Values from experiment

N3SeS4Cl5 (P212121) | experimental | unit cell a = 7.34 Å, b = 9.89 Å, c = 16.27 Å, 22.7 Å³ per atom
Zr0.707Hf0.293SiO4 (I41/amd) | experimental | unit cell c = 5.97 Å
CH (P-1, 293 K) | experimental | unit cell 9.5 Å³ per atom
TbMnO3 (Pnma, orthorhombic distorted perovskite, Pbnm setting, 300 K) | experimental | unit cell a = 5.3 Å, b = 5.86 Å, c = 7.4 Å
CaSi2O5 (P-1) | experimental | unit cell a = 7.24 Å, b = 7.55 Å, c = 6.5 Å
BaSnHgS4 (Pnn2) | experimental | unit cell a = 10.8 Å, b = 10.84 Å, c = 6.61 Å, 27.7 Å³ per atom
BaBiO3 (C2/m, ceramic, monoclinic distorted perovskite, 300 K) | experimental | unit cell a = 6.18 Å, b = 6.14 Å, c = 8.66 Å
PrNi2 (Fd-3m) | experimental | unit cell a = 7.27 Å, 16.0 Å³ per atom
La2PdO4 (I4/mmm) | experimental | unit cell a = 4.05 Å, c = 12.62 Å, 14.8 Å³ per atom
K3V2H3O12 (P21/c, 295 K) | experimental | unit cell 13.1 Å³ per atom
AlH2PbO2F3 (P-1) | experimental | unit cell 11.0 Å³ per atom
LaTiO3 (Pnma, powder, orthorhombic perovskite, GdFeO3-type, Pbnm setting, 8 K) | experimental | unit cell a = 5.64 Å, b = 5.59 Å, c = 7.9 Å
CoH9C3N6 (R-3) | experimental | unit cell a = 10.92 Å, c = 10.77 Å, 9.8 Å³ per atom
TbZn (Pm-3m) | experimental | unit cell a = 3.58 Å, 22.9 Å³ per atom
KDyP2H4O9 (P21/c, 293 K) | experimental | unit cell 12.1 Å³ per atom
Cs2MnBr4 (Pnma) | experimental | unit cell a = 10.15 Å, b = 7.71 Å, c = 13.7 Å, 38.3 Å³ per atom
GdCoIn5 (P4/mmm) | experimental | unit cell c = 7.47 Å
Cs3Bi2 (C2/c, 293 K) | experimental | unit cell 50.9 Å³ per atom
NaPH2OF6 (Pnna, 100 K) | experimental | unit cell a = 10.56 Å, b = 7.9 Å, c = 6.06 Å, 11.5 Å³ per atom
C7H4I (C2/c, 223 K) | experimental | unit cell 12.3 Å³ per atom
CsLi2BS3 (Pnma) | experimental | unit cell a = 10 Å, b = 8 Å, c = 8.08 Å, 23.1 Å³ per atom
W0.8Mo0.2B2 (P63/mmc) | experimental | unit cell a = 2.99 Å, c = 13.91 Å
Na3Li3Co2F12 (Ia-3d) | experimental | unit cell a = 12.33 Å, 11.7 Å³ per atom
CuC2O2N8H4 (P-1, 173 K) | experimental | unit cell 9.9 Å³ per atom